{"formula": "LuGa5Co (P4/mmm, calorimetric)", "source": "lab-measured", "Debye temperature [K]": 344}
{"formula": "Bi2Pd (I4/mmm, calorimetric)", "source": "lab-measured", "Debye temperature [K]": 136}
{"formula": "Ba2Y(CuO2)4 (Cmmm, calorimetric)", "source": "lab-measured", "Debye temperature [K]": 350}
{"formula": "NbTaTiVZr (Im-3m, calorimetric)", "source": "lab-measured", "Debye temperature [K]": 250}
{"formula": "TaSe2 (P63/mmc, 2H, calorimetric)", "source": "lab-measured", "Debye temperature [K]": 202}
{"formula": "Tc (P63/mmc)", "source": "lab-measured", "Debye temperature [K]": 454}
{"formula": "Ne (Fm-3m)", "source": "lab-measured", "Debye temperature [K]": 75}
{"formula": "PdSn4 (Aea2, roughly, from the low-temperature heat capacity, on a single crystal)", "source": "lab-measured", "Debye temperature [K]": 206}
{"formula": "Ti3SiC2 (P63/mmc, polycrystal, elastic)", "source": "lab-measured", "Debye temperature [K]": 813}
{"formula": "FeSn (P6/mmm, calorimetric)", "source": "lab-measured", "Debye temperature [K]": 311}
{"formula": "La(CoGe)2 (I4/mmm, calorimetric)", "source": "lab-measured", "Debye temperature [K]": 370}
{"formula": "NaF (Fm-3m, elastic)", "source": "lab-measured", "Debye temperature [K]": 492}
{"formula": "Ba0.33K0.67SbO3 (Pm-3m, cubic perovskite, calorimetric)", "source": "lab-measured", "Debye temperature [K]": 535}
{"formula": "Sn0.643In0.357Te (Fm-3m, calorimetric)", "source": "lab-measured", "Debye temperature [K]": 180}
{"formula": "CrSb2 (Pnnm, orthorhombic marcasite, calorimetric)", "source": "lab-measured", "Debye temperature [K]": 281}
{"formula": "HfCoSb (F-43m, polycrystal, elastic)", "source": "lab-measured", "Debye temperature [K]": 340}
{"formula": "BaCo2As2 (I4/mmm, calorimetric)", "source": "lab-measured", "Debye temperature [K]": 302}
{"formula": "ZnS (F-43m, elastic)", "source": "lab-measured", "Debye temperature [K]": 346}
{"formula": "ZrCoBi (F-43m, polycrystal, elastic, 295 K)", "source": "lab-measured", "Debye temperature [K]": 314}
{"formula": "La(AsPd)2 (I4/mmm, calorimetric)", "source": "lab-measured", "Debye temperature [K]": 261}
{"formula": "BaPd2As2 (P4/mmm, calorimetric)", "source": "lab-measured", "Debye temperature [K]": 259}
{"formula": "ZrPd2In (Fm-3m, ceramic, Heusler, calorimetric)", "source": "lab-measured", "Debye temperature [K]": 236}